formula	effective paramagnetic moment (measured) [μB]
NdCo2Ge2 (I4/mmm, a mean over directions, at high temperatures, from a Curie–Weiss fit, on a single crystal)	3.6
CePd2Ge2 (I4/mmm, along c, up to 300 K, from a Curie–Weiss fit, on a single crystal)	2.7
EuCuBi (P63/mmc, in the basal plane, fitted from 50 to 300 K, from a Curie–Weiss fit, on a single crystal)	7.7
TbInO3 (P63cm, fitted from 10 to 300 K, from a Curie–Weiss fit to susceptibility, on a polycrystal)	9.7
BaNd2ZnS5 (I4/mcm, a mean over directions, from a Curie–Weiss fit, on a single crystal)	3.3
GdRh3B (Pm-3m, from a Curie–Weiss fit, on a polycrystal)	7.9
Dy2CoGa8 (P4/mmm, along a, with the field along a, from the magnetic susceptibility, on a single crystal)	11
PrCo2Ge2 (I4/mmm, at high temperatures, from the magnetic susceptibility, on a single crystal)	3.5